$E_g$(Na4MgGe2Se6) = 2.53 eV. Mg2In is metallic, so its energy gap is 0 eV. The energy gap of dimagnesium silicate is 8.7 eV. BaMg3SiN4 is a wide-gap material. Its energy gap is 4.0 eV. The energy gap of magnesium diboride (MgB2) is 0 eV, as it is metallic. The energy gap of InMg3 is 0 eV, as it is metallic. The accepted value for the energy gap of magnesium heptaboride (MgB7) is around 1.9 eV. How wide is the energy gap in Mg3Al2Si3O12? It's about 8.7 eV. Magnesium nickel hydride has a 1.68 eV energy gap. The conduction band of magnesium thioaluminate (MgAl2S4) lies about 4.14 eV above its valence band.